CuSbPbS1.5Se1.5 ($E_g$ = 1.06 eV) is a semiconductor.

The conduction band of CsPbBr2.4Cl0.6 lies around 2.41 eV above its valence band.